CeNi9Si4 has no energy gap: it is a metal.

The energy gap of UNi2Ge2 is 0 eV, as it is metallic.

ScNiSb (Eg = 0.38 eV) is a narrow-gap material.

The energy gap of Ni3N is 0 eV, as it is metallic.